The bandgap in CsLi0.2W1.8O6 amounts to approximately 3.5 eV. The conduction band of magnesium tantalate lies 4.28 eV above its valence band. CeSbSe2O is characterized by a bandgap of 0.6 eV. DyMn2O5 exhibits a bandgap of 1.78 eV.